| Material | E_g (eV) |
|---|---|
| Pb0.67La0.22TiO3 | 3.26 |
| Ti | 0 |
| Ti3Au | 0 |
| Fe2TiO5 | 2.2 |
| TiNi2Al | 0 |
| Ti5Ge3 | 0 |